The bandgap is 0 eV for LaPd₂Si₂, 0 eV for PdSb₂, 0 eV for PdSbSe, 0 eV for PdTl₂, 0.7 eV for PdS₂ and 0 eV for ThPd₂B₂C.